BaSn2S5 is a semiconductor. Its bandgap is 2.35 eV.

The bandgap in SnBr2 amounts to 3.4 eV.

What is the bandgap of K2Sn2S8? It is 2.16 eV.

SnS0.83Se1.17 has a bandgap of 1.53 eV.